LaTmS3 is a semiconductor whose gap is 1.6 eV.

TmTe exhibits a gap of 0.3 eV.

Consider CsCdTmTe3, which has a gap of 2.01 eV.

Tm is a metallic conductor, and has no gap.

TmSbPd ($E_g$ = 0.09 eV) is a narrow-gap material.

What is the gap of SrTmCuS3? It is around 2.57 eV.